Indium borate (InBO3) is an insulator with a band gap of 5.3 eV.

The band gap is 1.9 eV in PbO (tetragonal), against 0.5 eV in LaBiSSeO.

What is the band gap of BaAl2B2O7? It is 6.19 eV.